Gap
- La2MnNiO6: 1.4 eV
- DyNiSb: 0.13 eV
- nickel chloride (NiCl2): 4.7 eV
- bismuth nickel oxide (BiNiO3): 1.1 eV